CuFe2Ge2 is a metal (E_g = 0 eV).

What is the forbidden gap of samarium ferrite? It is 2.06 eV.

Another example is Bi2Fe4O9, with a forbidden gap of about 2.1 eV.

UFe4P12 (E_g = 0.05 eV) is a narrow-gap material.

For BaFe2(PO4)2, E_g = 1.5 eV.

Europium iron arsenide (EuFe2As2) has no forbidden gap: it is a metal.

BaFe4Sb12 is a metallic conductor, and has no forbidden gap.

E_g(copper(I) ferrite) = 1.5 eV.

For FeNb4Se8, the forbidden gap is zero.

What is the forbidden gap of FePS? It is approximately 0.25 eV.